Band gap
- CsBe2BO3F2: 8.23 eV
- KNiF3: 6.2 eV